| Compound | E_g (eV) |
|---|---|
| Pr₃WO₆Cl₃ | 3.34 |
| WB | 0 |
| Cu₆GeWSe₈ | 1.59 |
| Sr₂NiWO₆ | 3.17 |
| Li₂W₂O₇ | 4.03 |
| CsZn0.25W1.75O6 | 3.5 |